Bandgap
- IGZO: 3.5 eV
- Cu1.95Zn1.00Ge0.37Si0.64Se4: 1.78 eV
- Zn3Pb3TeV2O14: 3.68 eV
- Na2ZnGe2Se6: 2.36 eV
- K3Rb3Zn4Sn3Se13: 2.6 eV
- Mg0.27Zn0.73O: 3.92 eV